Some typical values of the band gap are 0.64 eV for SnSe0.7Te0.3, 0 eV for PdSn, 2.6 eV for K₃Rb₃Zn₄Sn₃Se₁₃, 2.42 eV for CsSnBr0.99Cl2.01, 0 eV for Ce₃Sn₇ and 0.26 eV for CdSnAs₂.